The conduction band of Li2CdSnS4 lies around 3.26 eV above its valence band. Zn0.07Cd0.93S is a semiconductor whose gap is around 2.5 eV. Take the gap of CdAl2S4 to be 4.2 eV. CdO is characterized by a gap of 0.84 eV. EuCdGeS4 possesses a gap of 2.5 eV. It takes approximately 1.38 eV to lift an electron across the gap of Cu2CdSnS4.